thallium indium ditelluride
Bandgap: 0.86 eV

AgInSnSe₄
Bandgap: 0.94 eV

indium monophosphide
Bandgap: 1.35 eV

indium(I) bromide (InBr)
Bandgap: 2.13 eV

Ba₂BiInSe₅
Bandgap: 1.4 eV

In₃GaAs₄
Bandgap: 0.57 eV

InAs0.81P0.19
Bandgap: 0.56 eV

Sr₂InO₃CuSe
Bandgap: 1.88 eV

PuPt₂In₇
Bandgap: 0 eV

Zn₅In₂S₈
Bandgap: 2.84 eV